The band gap in B4C amounts to around 2.09 eV. For LaBS3, the band gap is 3.18 eV. The valence and conduction bands of RbZn2BBr2O3 are separated by 5.79 eV. UIr3B2 is a metal, with no band gap. B (β-rhombohedral) possesses a band gap of around 1.56 eV. For CeRh3B2, the band gap is zero.